Al5C3N is a semiconductor with a gap of about 2.2 eV. The accepted value for the gap of SrAl2O4 is 6.5 eV.